thulium chromite
Band gap: 3.29 eV

dithulium trisulfide
Band gap: 2.43 eV

TmNiSb
Band gap: 0.26 eV

CeTmS3
Band gap: 1.3 eV

CsCdTmTe3
Band gap: 2.01 eV

UTl3
Band gap: 0 eV